BaGa2Sb2 (Pnma, 293 K) | lab-measured | unit cell a = 25.454 Å, b = 4.442 Å, c = 10.273 Å, 29.04 Å³ per atom
SbO2 (Fd-3m) | lab-measured | unit cell a = 10.24 Å, 11.18 Å³ per atom
CoV3O8 (Ibam, powder, alpha, orthorhombic Ibam, 300 K) | lab-measured | unit cell a = 14.292 Å, b = 9.884 Å, c = 8.397 Å
Cs1.95Sn0.95In0.05I5.9 (Fm-3m, doped, cubic vacancy-ordered double perovskite) | lab-measured | unit cell a = 11.654 Å
BaHf0.365Zr0.635S3 (Pnma) | lab-measured | unit cell a = 7.053 Å, b = 9.936 Å, c = 7.019 Å
NaAs3H2O9 (P-1) | lab-measured | unit cell 11.56 Å³ per atom
RbNdSe2 (R-3m, 153 K) | lab-measured | unit cell a = 4.323 Å, c = 23.67 Å
TlCuS2 (I-42d) | lab-measured | unit cell a = 5.591 Å, c = 11.193 Å, 21.87 Å³ per atom